Laboratory data

Experiment gives Fe0.4Co0.6B (Pnma) a unit cell of a = 5.372 Å, b = 2.995 Å, c = 3.998 Å.
Experiments find that Zn13Fe (C2/m) has a unit cell of a = 10.862 Å, b = 7.608 Å, c = 5.061 Å.
Experiment gives NdB2Ru3 (P6/mmm) a unit cell of a = 5.538 Å, c = 3.01 Å, 13.32 Å³ per atom.
Experiment gives Li2RhF6 (P42/mnm) a unit cell of a = 4.639 Å, c = 9.056 Å, 10.83 Å³ per atom.
Experiment gives Ba5Nb4O15 (P-3m1, 298 K) a unit cell of a = 5.795 Å, c = 11.788 Å, 14.28 Å³ per atom.
Experiments find that Ca2Ta2O7 (P3121, powder, hexagonal pyrochlore-related) has a unit cell of a = 7.359 Å, c = 18.118 Å.
Experiments find that NdPO4 (P21/c, powder) has a unit cell of b = 6.956 Å.
Experiment gives CuSe2 (Pnnm) a unit cell of a = 5.025 Å, b = 6.194 Å, c = 3.745 Å, 19.43 Å³ per atom.
Experiments find that CuClF10 (P21/c) has a unit cell of 14.78 Å³ per atom.
Experiment gives Al1.96Cr0.04W3O12 (Pbcn) a unit cell of a = 12.594 Å, b = 9.056 Å, c = 9.136 Å.
Experiment gives Sn0.67In0.33Bi2Te4 (R-3m, GeAs2Te4 structure type, septuple layers, 300 K) a unit cell of a = 4.39 Å, c = 41.356 Å.
Experiments find that Ca2Nb2O7 (P21) has a unit cell of c = 13.385 Å.